Y3Ni has no band gap: it is a metal. Eg(copper nickel tin selenide (Cu2NiSnSe4)) = 1.1 eV. With a band gap of around 0.27 eV, U3Ni3Sb4 is a narrow-gap material. The band gap of AlNiU is 0 eV, as it is metallic.